[measured] RhSnTb (P-62m, by magnetometry, on a polycrystal): Néel temperature = 20.2 K
[measured] GdScO3 (Pnma, by magnetisation and heat capacity, on a single crystal): Néel temperature = 2.6 K